PuC is a metal ($E_g$ = 0 eV). What is the band gap of Pu2TeO2? It is 0.65 eV. What is the band gap of Pu? It has none, as it is a metal. What is the band gap of PuPd3? It has none, as it is a metal. Another example is Pu3S4, with a band gap of around 0.5 eV. PuB2C is a metal, with no band gap. The band gap of SrPt4Ge12 is 0 eV, as it is metallic. YPtSb's band gap is approximately 0.16 eV. The valence and conduction bands of PtAs2 are separated by around 0.5 eV. For Pt3Y7, the band gap is zero.